Table 5. Band gap of some solids
Material	E_g (eV)
cadmium diiodide	3.5
CsIO₂F₂	4.5